Table 9. Band gap of some solids
Material	E_g (eV)
La3Tl	0
LaRhSi	0
LaPd2Ge2	0
La3Pd5Si	0
LaBiFe2O6	2.17
La2Se3	2.3